| Material | Bandgap (eV) |
|---|---|
| AuPb3 | 0 |
| CsAu(IO3)4 | 2.6 |
| AuSn2 | 0 |
| boron monophosphide (BP) | 2.0 |
| CeBRh3 | 0 |
| Cr2B5 | 0 |
| boron trioxide (B2O3) | 9.0 |
| NH4Zn2BO3Cl2 | 6.53 |
| lithium tetraborate (Li2B4O7) | 10.1 |
| NaB3P2S10 | 3.42 |